Sr2SnO4 (Eg = 4.6 eV) is a wide-gap material.

Sr2Co(BO3)2 is a wide-gap material. Its bandgap is approximately 3.5 eV.

SrIr2 is metallic, so its bandgap is 0 eV.

Eg(SrGa2O4) = 4.7 eV.

The conduction band of SrZn2P2 lies 1.7 eV above its valence band.

The accepted value for the bandgap of Sr2CuO3 is 1.5 eV.

Sr2Si5N8 is a wide-gap material. Its bandgap is around 4.68 eV.

The bandgap is 3.97 eV in Sr0.98Ba0.02SnO3, against 0.62 eV in Sr2IrO4.

Sr1.3Pb0.7GeSe4 has a bandgap of approximately 1.65 eV.